Mn₃Pt is a metal, with no band gap. For Ta₃Pt, the band gap is zero. With a band gap of approximately 2.16 eV, cesium hexachloroplatinate(IV) is a semiconductor. For CaPtIn₂, the band gap is zero. UPt₅ is a metal (Eg = 0 eV). The band gap of GePtYb is 0 eV, as it is metallic.